The band gap of Ge10Ir4Lu5 is 0 eV, as it is metallic. For Ir2Y, the band gap is zero. The band gap in CuInS2 amounts to approximately 1.53 eV. InSe's band gap is around 1.25 eV. Ga0.2In1.8Se3 has a 1.98 eV band gap. The accepted value for the band gap of AgIn5Te8 (alloy) is 0.99 eV.